Laboratory data

composition, source, value [x in TaSe2-xTex]
"TaTe2 (C2/m): Te content x in quenched TaSe2-xTex crystals at which the monoclinic C2/m distortion of TaTe2 first shows, as a splitting of the 1T (011) X-ray peak (x = 1.5 is 25% of the Te replaced by Se). Se substitution weakens the distortion, and at x = 1 the structure is undistorted 1T", experimental, 1.5